Experimental results

Experiments find that OsSiZr (Pnma, roughly) has a superconducting temperature of 1.7 K. Experiment gives Ir3Si5Y2 (Ibam, roughly, by susceptibility and heat capacity, on a polycrystal) a superconducting temperature of 2.9 K. Experiments find that SrSi2 (I41/amd) has a superconducting temperature of 3.1 K. Experiment gives BaNi2P2 (I4/mmm) a superconducting temperature of 3 K. Experiment gives LiTi2O4 (Fd-3m, by heat capacity, on a polycrystal) a superconducting temperature of 11.8 K. Experiment gives ThNi2B2C (I4/mmm) a superconducting temperature of 8 K. Experiment gives TmRh4B4 (Ccce) a superconducting temperature of 5.4 K. Experiments find that LaSi5 (C2/m) has a superconducting temperature of 11.5 K.